TiSnO3 is a semiconductor whose bandgap is about 1.82 eV. CoTiO3 (E_g = 2.25 eV) is a semiconductor. How wide is the bandgap in Ti0.995V0.005O2? It's 3.21 eV. TiCo is a metal (E_g = 0 eV).